Take the bandgap of Cs2ZnGe3Se8 to be around 2.31 eV.

For ZnGeN2, the bandgap is around 3.3 eV.

Take the bandgap of MnCu2GeSe4 to be about 1.48 eV.

The conduction band of RuGe lies 0.15 eV above its valence band.

Ag2BaGeS4 exhibits a bandgap of approximately 2.12 eV.

The bandgap is 1.42 eV in Pb2GeSe4, against 0.8 eV in Ca3GeO.

What is the bandgap of NbPtGe? It has none, as it is a metal.

HfGe is metallic, so its bandgap is 0 eV.

The valence and conduction bands of Cs2SnGeBr6 are separated by 1.9 eV.